| Crystal | Band gap (eV) |
|---|---|
| NdGa2 | 0 |
| Li5GaSe4 | 3.2 |
| Mn2Ga | 0 |
| Nb3Ga | 0 |
| GaP0.5As0.5 | 2.03 |
| Ga3Zr5 | 0 |
| Zn3Ga2Te6 | 1.53 |
| (K3I)SmB12(GaS4)3 | 2.35 |
| Ga2Sn2S5 | 2.14 |
| Y3GaS6 | 2.88 |